Some typical values of the band gap are 0 eV for niobium tetratelluride, 0 eV for niobium ditelluride (NbTe2), 3.41 eV for lead magnoniobate (Pb3MgNb2O9) and 3.77 eV for barium metaniobate (BaNb2O6).